The gap of calcium lanthanum sulfide (CaLa₂S₄) is about 2.7 eV.

Take the gap of Tl₂SiS₃ to be around 2.6 eV.

$E_g$(Cu0.65Ga0.615Ge0.375S2) = 2.36 eV.

MgY₂S₄ is characterized by a gap of around 2.38 eV.

CsBaAsS₄ is a semiconductor. Its gap is 2.91 eV.

Copper antimony disulfide (CuSbS₂) is a semiconductor whose gap is around 1.5 eV.

Another example is HgTlS₂, with a gap of 1.28 eV.

$E_g$(Pb0.8Sn0.2S) = 1.22 eV.

Another example is Mn₂As₄H₃₂S₁₆N₈, with a gap of around 2.31 eV.

K₂ZnS₂ exhibits a gap of approximately 3.9 eV.